YPtSb has a 0.16 eV band gap.

What is the band gap of Mg3Sb1.4Bi0.6? It is 0.27 eV.

Si2Sb2Te5's band gap is about 0.62 eV.

What is the band gap of NiSbS? It has none, as it is a metal.

The band gap in Ba2FeSbS5 amounts to 0.95 eV.

The band gap of Ba2Sb2O2S3 is 2.78 eV.